Table 3. Energy gap of some solids
Material	E_g (eV)
BaGe3	0
BaBiBS4	2.34